Values from experiment

- MgSiO3 (R-3, elastic): Debye temperature (experimental) 943 K